For ZrNiSn, Eg = 0.46 eV. What is the band gap of HfZr₂? It has none, as it is a metal.